What is the band gap of RhSi3Th? It has none, as it is a metal. For Ru2Si3 (orthorhombic), $E_g$ = 1.08 eV. LaIrSi is a metallic conductor, and has no band gap. Fe3Sc2Si5 has no band gap: it is a metal. What is the band gap of BaPtSi3? It has none, as it is a metal. For CeRhSi2, the band gap is zero. Ag2In2SiSe6 has a band gap of 1.68 eV. CePtSi2 is metallic, so its band gap is 0 eV. For CdSiAs2, the band gap is 1.55 eV. ZnSiP2 is a semiconductor with a band gap of 2.1 eV.